Gap
- RbCuZrS₃: 1.44 eV
- dizirconium silicide (Zr₂Si): 0 eV
- Zr2.86N3.52O0.48: 1.75 eV
- BaZr0.8Sn0.2O3: 4.5 eV
- BaHf0.64Zr0.36S3: 1.96 eV
- Zr₅Re₂₄: 0 eV